Bandgap
- Na2Te3Mo3O16: 2.95 eV
- DyMo6Se8: 0 eV
- Mo2N: 0 eV
- TbMo6Se8: 0 eV
- BaMoO4: 4.43 eV
- MoIr: 0 eV